E_g(Cs2SnI3.18Br2.82) = 1.52 eV. What is the band gap of ditellurium bromide (Te₂Br)? It is 0.6 eV.